Table 3. Band gap of some solids
Material	$E_g$ (eV)
NaHfCuS3	1.5
CsHfCuSe3	1.2
HfNb	0
HfZn2	0
HfRe2	0
Hf2Se3S	1.35